Band gap
- FeGa2.466Al0.534: 0.35 eV
- LaFe₂As₂: 0 eV
- Hf₃Fe(CuS₄)₂: 0.22 eV
- NaSn0.5Fe0.5S2: 1.5 eV